Some typical values of the band gap are 2.01 eV for SrNb2V2O11, 4.04 eV for Sr5Nb4O15, 2.21 eV for gadolinium orthoferrite (GdFeO3), 2.59 eV for Bi5O7I, 5.0 eV for ytterbium orthoaluminate (YbAlO3), 3.5 eV for Sr2MnGe2O7, 4.9 eV for ytterbium niobate (YbNbO4), 1.5 eV for BiAgOS, 2.62 eV for Bi0.6Dy0.4VO4 and 3.5 eV for CsNbWO6.